Reported measurements

- YRh2 (Fd-3m): unit cell (lab-measured) a = 7.498 Å, 17.56 Å³ per atom
- CaAs2HF13 (P21/c): unit cell (lab-measured) 13.47 Å³ per atom
- ZrTe3 (P21/m, monoclinic ZrTe3 chain structure): unit cell (lab-measured) a = 5.89 Å, b = 3.93 Å, c = 10.09 Å
- C5H6N (Cc, 100 K): unit cell (lab-measured) 8.86 Å³ per atom